Experiments find that PdSe2 (Pbca, film, 20 layers, puckered pentagonal layered) has a work function of 4.88 eV. Experiment gives MoS2 (P63/mmc, few layer, 2 layers, 2H bilayer, 300 K) a work function of 4.57 eV. Experiment gives BiSbTeSe2 (R-3m, surface, (001) face, tetradymite solid solution, 300 K) a work function of 5.2 eV. Experiment gives TiO2 (I41/amd, surface, (001) face, anatase) a work function of 5.63 eV. Experiment gives Tb (P63/mmc) a work function of 3 eV. Experiment gives SrNb0.01Ti0.99O3 (Pm-3m, (100) face) a work function of 4.6 eV. Experiments find that CaB6 (Pm-3m, polycrystal) has a work function of 2.95 eV. Experiment gives Cd (P63/mmc) a work function of 4.08 eV. Experiments find that Na (Im-3m) has a work function of 2.54 eV. Experiments find that Mn (I-43m, film, 295 K) has a work function of 4.1 eV. Experiment gives MoTe2 (P63/mmc, surface, (001) face, 2H, 300 K) a work function of 4.8 eV. Experiments find that Ta (Im-3m, (211) face) has a work function of 4.45 eV. Experiments find that Nb (Im-3m, (110) face) has a work function of 4.63 eV. Experiments find that TiO2 (P42/mnm, surface, (110) face, rutile) has a work function of 5.1 eV. Experiments find that Au (Fm-3m, film) has a work function of 4.89 eV. Experiment gives Ba0.6Sr0.4TiO3 (Pm-3m, film, perovskite) a work function of 4.3 eV. Experiments find that VSe2 (P-3m1, film, 1 layer, 300 K) has a work function of 5 eV. Experiment gives LiMn2O4 (Fd-3m, surface, spinel) a work function of 6.2 eV. Experiments find that Ag (Fm-3m, surface, (100) face, fcc) has a work function of 4.36 eV. Experiments find that Ag (Fm-3m, surface, fcc) has a work function of 4.27 eV. Experiment gives W (Im-3m, surface, (100) face, bcc) a work function of 4.63 eV. Experiments find that Cr (Im-3m, surface, (110) face) has a work function of 5 eV. Experiments find that Ir (Fm-3m, surface, (111) face, fcc) has a work function of 5.76 eV. Experiments find that Fe (Im-3m, film, 295 K) has a work function of 4.5 eV. Experiment gives CeB6.2 (Pm-3m, (100) face, 300 K) a work function of 2.75 eV. Experiment gives PtSn4 (Ccce, surface, (010) face, orthorhombic PtSn4) a work function of 4.7 eV. Experiments find that Pb (Fm-3m, surface, (111) face, 78 K) has a work function of 3.8 eV. Experiment gives ZnO (P63mc, surface, (100) face, 100 K) a work function of 4.4 eV. Experiment gives Au (Fm-3m, surface, (110) face, fcc, (2x1) missing-row reconstructed surface) a work function of 5.39 eV. Experiments find that Au (Fm-3m, surface, (110) face, fcc, (110) 1x2 reconstructed) has a work function of 5.28 eV. Experiment gives Al (Fm-3m, (111) face) a work function of 4.32 eV. Experiments find that La0.4Ca0.6B6 (Pm-3m) has a work function of 2.76 eV.